LiInO2 is a wide-gap material with a band gap of about 4.0 eV.

NH4Zn2BO3Cl2 has a band gap of around 6.53 eV.

$E_g$(Gd3Al5O12) = 5.87 eV.

Ca4Bi6O13 exhibits a band gap of about 2.82 eV.

The accepted value for the band gap of Sr5Nb4O15 is approximately 4.04 eV.

It takes 3.6 eV to lift an electron across the band gap of Fe2B2O5.